$E_g$(K4Hf3Se14) = 2.02 eV. The valence and conduction bands of BaHf0.057Zr0.943S3 are separated by about 1.87 eV.